| Material | Band gap (eV) |
|---|---|
| SrCdSnS4 | 2.05 |
| Sr2TiO3F2 | 3.36 |
| SrTiN2 | 1.63 |
| Sr2ScO3F | 5.38 |